K₂BaP₂S₆
Bandgap: 4.1 eV

K₃Ta₂S₁₁
Bandgap: 2.21 eV

KLaGeS₄
Bandgap: 3.4 eV

KF
Bandgap: 10.8 eV

KGd(WO₄)₂
Bandgap: 4.3 eV

KH₂PO₄
Bandgap: 7.0 eV

K₂BaSnS₄
Bandgap: 3.09 eV

KZn₂BO₃Cl₂
Bandgap: 6.39 eV

KInSn₂S₆
Bandgap: 2.17 eV

KP₁₅
Bandgap: 1.8 eV